Cerium monoantimonide is a metallic conductor, and has no band gap.

How wide is the band gap in KCeSe₄? It's 1.59 eV.

CeBe₁₃ has a band gap of 0 eV. It is a metal.

The valence and conduction bands of Cu₂CeSe₃ are separated by 0.22 eV.

The valence and conduction bands of CeFe₄P₁₂ are separated by 0.13 eV.

CeCrB₄ has a band gap of 0 eV. It is a metal.

CeAlPd is a metal, with no band gap.

The band gap of CeNiIn₄ is 0 eV, as it is metallic.

CeTmS₃ ($E_g$ = 1.3 eV) is a semiconductor.

With a band gap of around 2.3 eV, K₄Ce₂Ta₁₀O₃₀ is a semiconductor.